CaMnGe2O6 is known to have a band gap of 3.44 eV. The band gap in Si0.096Ge0.882Sn0.022 amounts to around 0.74 eV. Ag2BaGeSe4 is known to have a band gap of 1.57 eV. Ca3Ir4Ge13 is metallic, so its band gap is 0 eV. BGGS (BaGa2GeS6) ($E_g$ = 3.26 eV) is a wide-gap material. The band gap of Cu1.95Zn1.00Ge0.37Si0.64Se4 (1.78 eV) is narrower than that of CsSn0.66Ge0.34Br3 (1.9 eV). Pb2GeS4 exhibits a band gap of about 2.29 eV. Consider Sr18Ge9O5S31, which has a band gap of about 3.61 eV. The conduction band of SrGe2O3S2 lies around 3.73 eV above its valence band.